CuSbSe2 is known to have a band gap of approximately 1.1 eV.

PbSbO2I has a 2.48 eV band gap.

The band gap of TaFeSb is 0.53 eV.

Take the band gap of Cs3Sb to be around 1.6 eV.